The band gap of Y4Ti(SeO)4 (0.32 eV) is narrower than that of BaZn(SeO3)2 (3.8 eV). Cu2CeSe3 is a narrow-gap material with a band gap of 0.22 eV. The conduction band of Sb0.4Bi0.6SeI lies around 1.34 eV above its valence band. It takes 2.2 eV to lift an electron across the band gap of zinc gallium selenide (ZnGa2Se4). The band gap of Nb3Se12I is approximately 0.2 eV.